Table 1. Band gap of some solids
Material	$E_g$ (eV)
copper gallium ditelluride	1.23
KCuLa2S6	2.4
NaHfCuSe3	1.3
CuGa0.95In0.05Se2	1.65
Cu1.97Zn0.98Ge0.09Si0.93Se4	2.04
CeCu3Al2	0